Take the band gap of EuCu2SiS4 to be about 2.36 eV. The band gap in CuIn2Se3.5 amounts to 1.22 eV. The valence and conduction bands of CuLaPbS3 are separated by 1.5 eV. The band gap is 3.5 eV in CuYO2, against 1.2 eV in RbHfCuSe3. What is the band gap of KCuLa2S6? It is 2.4 eV.